ThNi₅ is a metal ($E_g$ = 0 eV).

The forbidden gap in Hg₃Te₂I₂ amounts to approximately 1.93 eV.

Take the forbidden gap of Tl₂TeI₆ to be 1.47 eV.

Sc₆NiTe₂ has a forbidden gap of 0 eV. It is a metal.

Hg₅In₂Te₈ is known to have a forbidden gap of 0.7 eV.

Tl₂InGaTe₄ exhibits a forbidden gap of around 0.88 eV.